Bandgap
- NaSc(SeO3)2: 5.5 eV
- scandium sesquisulfide: 2.8 eV
- lanthanum monoselenide (LaSe): 0 eV
- zinc gallium selenide: 2.2 eV